Experimental results

PdCoO2 (R-3m, delafossite) | experimental | highest zone-centre phonon 730 cm⁻¹
Te (P3221) | experimental | highest zone-centre phonon 142 cm⁻¹
ZrTiO4 (Pbcn) | experimental | highest zone-centre phonon 799 cm⁻¹
Co2NiS4 (Fd-3m, nanostructure) | experimental | highest zone-centre phonon 373 cm⁻¹
RbMnF3 (Pm-3m, at room temperature, by infrared reflectivity, on a single crystal) | experimental | highest zone-centre phonon 379 cm⁻¹
Al2NiO4 (Fd-3m) | experimental | highest zone-centre phonon 748 cm⁻¹
InP (F-43m, zinc blende) | experimental | highest zone-centre phonon 302 cm⁻¹
SbSeI (Pnma, film) | experimental | highest zone-centre phonon 207 cm⁻¹
Fe2.36Ti0.64O4 (Fd-3m) | experimental | highest zone-centre phonon 662 cm⁻¹
Ti4AlN3 (P63/mmc, 300 K) | experimental | highest zone-centre phonon 592 cm⁻¹
CrAg(PS3)2 (P2/c) | experimental | highest zone-centre phonon 656.8 cm⁻¹
Li2Ni(WO4)2 (P-1, powder) | experimental | highest zone-centre phonon 915 cm⁻¹
CeNbO4 (C2/c, polycrystal) | experimental | highest zone-centre phonon 801.3 cm⁻¹
GaP (F-43m, zinc blende) | experimental | highest zone-centre phonon 367 cm⁻¹
Bi2Se2Te (R-3m, rhombohedral tetradymite-type, 300 K) | experimental | highest zone-centre phonon 159 cm⁻¹
NdAl3(BO3)4 (R32, powder) | experimental | highest zone-centre phonon 1367 cm⁻¹